Measured properties

composition & method & value [W fraction x of the cation sites] \\
\hline
RuO2 (P42/mnm, powder): Solubility limit of W on the Ru site of rutile RuO2 at 1100 °C: single-phase Ru1-xWxO2 forms from x = 0 up to this x & experiment & 0.13 \\